Some typical values of the band gap are 2.75 eV for Li3AlP2, 1.4 eV for AgBi(PSe3)2, 0 eV for LaRu2P2, 0 eV for ThP, 2.57 eV for Pb2P2S6 and 1.3 eV for FePSe3.